Tl₂SiSe₃ has a 2.1 eV band gap. With a band gap of approximately 1.0 eV, KAg₃Se₂ is a semiconductor. Sn₂P₂Se₆ is characterized by a band gap of 1.73 eV. With a band gap of 3.65 eV, Li₅AlSe₄ is a wide-gap material.